Values from experiment

- C11H13ClN4O (P1, 293 K): unit cell (experimental) 9.87 Å³ per atom
- CaFe2Ge2 (I4/mmm, powder, 298 K): unit cell (experimental) a = 3.994 Å, c = 10.706 Å
- ZrP2O7 (Pbca): unit cell (experimental) a = 8.245 Å, b = 8.245 Å, c = 8.245 Å, 14.01 Å³ per atom
- CaTaO2N (Pnma): unit cell (experimental) a = 5.624 Å, b = 7.895 Å, c = 5.547 Å
- Ni0.5Fe0.5Al2O4 (Fd-3m): unit cell (experimental) a = 8.074 Å
- CeMnSi (P4/nmm, powder): unit cell (experimental) a = 4.124 Å, c = 7.329 Å
- CdC6O4N2H4S3 (P212121, 293 K): unit cell (experimental) a = 4.716 Å, b = 8.312 Å, c = 25.557 Å, 12.52 Å³ per atom
- H8C5N2O3 (P21/c, 296 K): unit cell (experimental) 9.22 Å³ per atom
- H10PtC6N4Cl4 (P-1, 293 K): unit cell (experimental) 12.77 Å³ per atom
- Ba2DyBiO6 (Fm-3m): unit cell (experimental) a = 8.583 Å, 15.81 Å³ per atom
- Mn1.00Ga1.04Fe1.96 (Pm-3m): unit cell (experimental) a = 3.717 Å
- HfNiSn (F-43m): unit cell (experimental) a = 6.084 Å, 18.77 Å³ per atom
- Cs2B7H5O14 (P21/c, 298 K): unit cell (experimental) 12.38 Å³ per atom
- CsK2Mn3P4ClO14 (P2/c, 293 K): unit cell (experimental) 15.28 Å³ per atom
- C4H4NO (P-1, 293 K): unit cell (experimental) 9.40 Å³ per atom
- TePH9C3OF4 (P212121, 100 K): unit cell (experimental) a = 6.5 Å, b = 10.79 Å, c = 12.442 Å, 11.48 Å³ per atom
- Y3MoB7 (Cmcm): unit cell (experimental) a = 3.478 Å, b = 15.979 Å, c = 9.476 Å
- TiOCl (Pmmn, orthorhombic FeOCl type): unit cell (experimental) b = 3.38 Å, c = 8.03 Å
- Y0.2La0.2Pr0.2Dy0.2Yb0.2B6 (Pm-3m, cubic CaB6-type): unit cell (experimental) a = 4.129 Å
- C6H8ON2S (P21/c, 173 K): unit cell (experimental) 9.50 Å³ per atom
- Na2CdH8S2O12 (P21/c, 298 K): unit cell (experimental) 10.44 Å³ per atom
- CuAlTe2 (I-42d): unit cell (experimental) a = 5.967 Å, c = 11.8 Å
- BaDy2O4 (Pnma, powder, 0.07 K): unit cell (experimental) a = 10.407 Å, b = 3.47 Å, c = 12.113 Å
- Ag2ZnSnS4 (I-4, film): unit cell (experimental) a = 5.82 Å